The band-gap energy is 8.0 eV for KClO₃ and 1.8 eV for KP₁₅.